Reported measurements

By experiment, one obtains for Li2.12Mn3Ni0.88O8 (P4332) a highest zone-centre phonon of 642 cm⁻¹.
By experiment, one obtains for Sb2Te (P-3m1, film) a highest zone-centre phonon of 162 cm⁻¹.
By experiment, one obtains for CaC6 (R-3m, stage-1 graphite intercalation compound, 300 K) a highest zone-centre phonon of 1510 cm⁻¹.
By experiment, one obtains for CaZn(GeO3)2 (C2/c, polycrystal, 298 K) a highest zone-centre phonon of 850.6 cm⁻¹.
Measurements on FeGe (P213, cubic B20) yield a highest zone-centre phonon of 290 cm⁻¹.
Measurements on Ta2NiS5 (Cmcm, the highest Raman-active mode, by Raman scattering, on a single crystal) yield a highest zone-centre phonon of 393 cm⁻¹.
Measurements on K2PtBr4 (P4/mmm, powder) yield a highest zone-centre phonon of 232 cm⁻¹.
By experiment, one obtains for In2O3 (Ia-3, at 10 K, by Raman spectroscopy, on a single crystal) a highest zone-centre phonon of 636 cm⁻¹.